{"formula": "ZnO (Fm-3m): Excess volume of mixing parameter W of rock-salt ZnO-MgO, with excess molar volume = W x(1-x), from samples with Zn fraction x of 0.29 to 0.75 and MgO; positive means larger than the linear average, and it is zero within two standard deviations (sigma 0.016)", "source": "measured", "value [cm3/mol]": 0.025}
{"formula": "ThO2 (Fm-3m): Molar volume of cotunnite-type (Pnma) ThO2 extrapolated to zero pressure by a thermal equation of state with K0' fixed at 4, smaller than the 26.379 cm3/mol of fluorite ThO2 in the same study", "source": "measured", "value [cm3/mol]": 24.75}
{"formula": "SiO2 (C2/c, powder, 298 K): Molar volume of SiO2 as alpha-cristobalite (P41212) at 25 C, against 20.641 cm3/mol as coesite (C2/c) at 25 C in the same table: changing coesite to cristobalite expands the crystal by 24.7%", "source": "measured", "value [cm3/mol]": 25.739}
{"formula": "Be (P63/mmc, 966 K): Activation volume of self-diffusion in hcp Be at 693 C, read as the formation volume plus the migration volume of a Be vacancy, per mole of vacancies; positive means the crystal expands. It equals 1.2 +/- 0.1 atomic volumes, both parallel and perpendicular to c", "source": "measured", "value [cm3/mol]": 5.8}